The accepted value for the gap of Bi1.1Sb0.9Te2S is about 0.36 eV.

KSbS₂ has a 1.67 eV gap.

The valence and conduction bands of diantimony tetroxide (SbO₂) are separated by about 3.26 eV.

It takes around 1.6 eV to lift an electron across the gap of aluminium antimonide (AlSb).

For diantimony trisulfide (Sb₂S₃), $E_g$ = 1.7 eV.

The conduction band of mercury gallium sulfide (HgGa₂S₄) lies around 2.84 eV above its valence band.

The valence and conduction bands of Hf₃SeS₅ are separated by 1.73 eV.

C₁₄H₈S₂ has a 3.25 eV gap.

The accepted value for the gap of bismuth thioiodide (BiSI) is approximately 1.63 eV.

For neodymium monosulfide (NdS), the gap is zero.